Gap
- Cu2MnSnS4: 1.59 eV
- CsCu5S3: 1.41 eV
- LaOCuS: 3.1 eV
- Cu2MnAl: 0 eV
- LiVCuO4: 2.15 eV
- CuCo2O4: 1.38 eV